The band-gap energy is 3.8 eV for Pr₂O₃, 3.4 eV for PbHfO₃, 3.28 eV for DyCrO₃, 4.2 eV for MgNb₂O₆, 5.41 eV for DyOBr and 2.1 eV for Fe(IO₃)₃.